Experimental results

compound & method & Curie-Weiss temperature [K] \\
\hline
CeIrSi (P213, by magnetic susceptibility, on a polycrystal) & experiment & -21 \\
Sr2NiWO6 (I4/m, fitted from 200 to 300 K, from the magnetic susceptibility, on a polycrystal) & experiment & -92.8 \\
Y2Mo2O7 (Fd-3m) & experiment & -200 \\
UIn3 (Pm-3m, from a Curie–Weiss fit, on a single crystal) & experiment & -300 \\
NiGa2S4 (P-3m1, from the magnetic susceptibility) & experiment & -80 \\
CuCrO2 (R-3m, for Cr) & experiment & -211 \\
EuPtAs (I41md, along c, from a Curie–Weiss fit of susceptibility, on a single crystal) & experiment & -4.7 \\
MoOPO4 (P4/n, give or take 1, along c, from the magnetic susceptibility, on a single crystal) & experiment & -6 \\
MnPSe3 (R-3, fitted from 280 to 400 K, from the magnetic susceptibility, on a powder) & experiment & -146 \\